By experiment, one obtains for SrTiO3 (Pm-3m, film, spectroscopic ellipsometry) a band gap of 3.4 eV.
By experiment, one obtains for CdS (P63mc, film, optical absorption) a band gap of 2.35 eV.
Measurements on InSb (F-43m, zinc blende) yield a band gap of 0.24 eV.
Measurements on Ho3GaS6 (Cmc21, powder, optical absorption edge) yield a band gap of 3.03 eV.
Measurements on In0.13Ga0.87N (F-43m, film, absorption edge in photoluminescence excitation, 7 K) yield a band gap of 2.82 eV.
By experiment, one obtains for CuI (F-43m) a band gap of 2.95 eV.
By experiment, one obtains for Sb4Br2O5 (P21/c, powder, UV-vis absorption edge) a band gap of 3.4 eV.
By experiment, one obtains for AgIn5S8 (Fd-3m, optical absorption edge, 300 K) a band gap of 1.79 eV.
Measurements on Ca3Mn2O7 (Cmc21, polycrystal, diffuse reflectance, 295 K) yield a band gap of 1.29 eV.
Measurements on Ga2SeTe2 (F-43m, defect zincblende, vacancies without long-range order, optical transmission and reflectance) yield a band gap of 1.27 eV.
Measurements on Cs2SnI3.18Br2.82 (Fm-3m, diffuse reflectance) yield a band gap of 1.52 eV.
Measurements on CsPbBr0.75Cl2.25 (Pnma, optical absorption, 295 K) yield a band gap of 2.94 eV.
By experiment, one obtains for Hf0.3Ti0.7Se2 (P-3m1, Fit to the temperature and pressure dependence of existing Hall effect data) a band gap of 0.1 eV.
Measurements on Zn0.92Cd0.08Se (F-43m, free-exciton photoluminescence at room temperature) yield a band gap of 2.61 eV.
By experiment, one obtains for CsAgSe4 (P212121, optical diffuse reflectance) a band gap of 1.63 eV.
Measurements on CaF2 (Fm-3m) yield a band gap of 12.0 eV.
Measurements on Al0.826In0.174N (P63mc, film, spectroscopic ellipsometry, in the basal plane, 300 K) yield a band gap of 4.34 eV.
By experiment, one obtains for PbIn6Te10 (P3221, optical) a band gap of 1.08 eV.
By experiment, one obtains for B (R-3m) a band gap of 2.0 eV.
Measurements on Ta2O5 (Amm2, powder, diffuse reflectance) yield a band gap of 4.0 eV.
Measurements on BiSI (Pnma) yield a band gap of 1.59 eV.
By experiment, one obtains for TlErP2Se6 (P21, powder, diffuse reflectance) a band gap of 2.13 eV.
By experiment, one obtains for Pb3.0SBr2.6I1.5 (P21/m, monoclinic Pb3SBrI3 type, diffuse reflectance) a band gap of 2.33 eV.
By experiment, one obtains for NaSbS2 (C2/c, powder, monoclinic, UV-Vis diffuse reflectance, 300 K) a band gap of 1.73 eV.
By experiment, one obtains for Ba2As2Se5 (P21, powder, monoclinic Ba2As2Se5 type, diffuse reflectance) a band gap of 1.45 eV.
By experiment, one obtains for CuAl0.4Ga0.6Te2 (I-42d, optical absorption) a band gap of 1.56 eV.
By experiment, one obtains for Ga0.78In0.22As0.20Sb0.80 (F-43m, zincblende, photoluminescence (FTIR), 6 K) a band gap of 0.55 eV.
By experiment, one obtains for Na3Bi (P63/mmc, film, 1 layer, scanning tunnelling spectroscopy, 5 K) a band gap of 0.36 eV.
Measurements on Ge(BiTe2)2 (R-3m) yield a band gap of 0.2 eV.
Measurements on Pd3P2S8 (P-3m1, trigonal layered kagome, optical transmittance) yield a band gap of 2.0 eV.
By experiment, one obtains for Sr3V2O8 (R-3m, powder, UV-vis diffuse reflectance) a band gap of 3.75 eV.
Measurements on CdGeAs2 (I-42d, infrared transmission, 295 K) yield a band gap of 0.56 eV.